Measured properties

| composition | optical gap [eV], measured |
|---|---|
| V2O5 (Pmmn, layered bulk V2O5, optical measurement from earlier literature) | 2.35 |
| CaFeSeO (Pnma, taking the gap as indirect, at room temperature, by optical absorption, on a single crystal) | 1.83 |
| CsPb2Br5 (I4/mcm, nanostructure, 30 nm, optical absorption) | 3.87 |
| Cd0.995Pb0.005O (Fm-3m, film, optical absorption) | 2.44 |
| Sr0.776Ca0.194La0.03SnO3 (Pnma, film, Transmission and reflection) | 4.53 |
| CrBr3 (R-3, photoluminescence, 1.6 K) | 1.48 |
| Sr2NiTeO6 (C2/m, from a Tauc plot for direct transitions, at 298 K, by diffuse reflectance, on a powder) | 3.71 |
| AgSbO3 (Fd-3m, at room temperature, by spectroscopic ellipsometry, on a polished pressed pellet) | 2.3 |
| CuSbS2 (Pnma, taken as an indirect edge, at an unstated temperature, by diffuse reflectance, on a powder) | 1.4 |
| Gd1.9Tb0.1O2S (P-3m1, doped, hexagonal, UV-vis diffuse reflectance) | 3.89 |
| Mg2PN3 (Cmc21, at an unstated temperature, by diffuse reflectance spectroscopy) | 5.0 |
| Cs2NaBiCl6 (Fm-3m, film, optical absorption onset) | 3.4 |